Table 5. Band gap of some solids
Material	Eg (eV)
SrP2	1.3
Sr2SnSe3F2	2.24
Pb0.4Ca0.3Sr0.3MoO4	3.4
MgSrSnSe4	1.8